Values from experiment

Measurements on Cu3AsS4 (Pmn21, 298.15 K) yield a heat capacity of 190 J/(mol K). By experiment, one obtains for CoS2 (Pa-3, 298.15 K) a heat capacity of 68 J/(mol K). Measurements on In2S3 (I41/amd, 298.15 K) yield a heat capacity of 118 J/(mol K). Measurements on MgCO3 (R-3c, 298.15 K) yield a heat capacity of 76 J/(mol K). By experiment, one obtains for C5H12O4 (I-4, 298.15 K) a heat capacity of 190 J/(mol K). Measurements on C (Fd-3m, 298.15 K) yield a heat capacity of 6.1 J/(mol K). By experiment, one obtains for CoCr2O4 (Fd-3m, powder, 298.15 K) a heat capacity of 130 J/(mol K). Measurements on Ba2YNbO6 (Fm-3m, polycrystal, 300 K) yield a heat capacity of 205 J/(mol K). Measurements on BaRu2As2 (I4/mmm, polycrystal, 295 K) yield a heat capacity of 120 J/(mol K). By experiment, one obtains for Cu2Cl2O (Fddd, 298 K) a heat capacity of 117 J/(mol K). By experiment, one obtains for MoB (I41/amd, polycrystal, 298.16 K) a heat capacity of 39 J/(mol K). Measurements on ZnS (F-43m, 298.15 K) yield a heat capacity of 46 J/(mol K).